The valence and conduction bands of KInSnS₄ are separated by 2.3 eV.

CdYb₂S₄ is a semiconductor. Its energy gap is 2.5 eV.

Sr₁₈Ge₉O₅S₃₁ has an energy gap of 3.61 eV.

The conduction band of CeYbS₃ lies 1.3 eV above its valence band.

Tl₂Hg₃S₄ and Pb₂P₂S₆ have energy gaps of 2.05 and 2.57 eV, respectively.

Consider CsAgCdS₂, which has an energy gap of about 2.42 eV.

The energy gap of GeS is around 1.65 eV.

How wide is the energy gap in BeS? It's 5.5 eV.

The valence and conduction bands of Ag₂BaSiS₄ are separated by approximately 2.2 eV.